| Crystal | Eg (eV) |
|---|---|
| Pb0.6Ge0.4Se | 0.4 |
| KBiSe2 (alloy) | 0.84 |
| SrSe | 3.81 |
| CaSe | 3.85 |
| HfS1.36Se0.64 | 1.66 |
| La3LuSe6 | 1.26 |
| Ba3Sc2Cu2Se2O5 | 3.09 |
| SnS1.74Se0.26 | 1.92 |
| Cs5P5Se12 | 2.17 |
| ThAsSe | 0 |